Lithium strontium hexafluoroaluminate (LiSrAlF6) is an insulator. Its forbidden gap is 10.4 eV. SnB2O3F2 is an insulator whose forbidden gap is 5.1 eV. Rubidium fluoride exhibits a forbidden gap of about 10.3 eV. It takes approximately 11.0 eV to lift an electron across the forbidden gap of LLF (LiLuF4).